Table 1. Bandgap of some solids
Material	$E_g$ (eV)
Ag3AsS3	2.0
Ag2SrGeS4	1.73
Ag2MnSnS4	2.0
K2Ag2GeSe4	2.0
Cu0.55Ag0.4InTe2	0.89
MgAgSb	0.16
Ag3AsO4	1.55
AgCl	3.2
AgGaSiSe4	2.63
Ag2CrO4	1.8